The accepted value for the forbidden gap of Sr0.97La0.03TiO3 is 3.12 eV.

The forbidden gap in Bi4O7 amounts to 1.82 eV.

The forbidden gap in Lu0.5Tm0.5VO4 amounts to about 3.66 eV.

Tl2O3 is a semiconductor with a forbidden gap of 1.4 eV.